Table 8. Band gap of some solids
Material	$E_g$ (eV)
Na2Ta4O11	4.3
SrTaO2N	2.1
Hg2Ta2O7	1.8
SrTa2O6 (orthorhombic)	4.4
LiNb0.55Ta0.45O3	3.97
MnTa3S6	0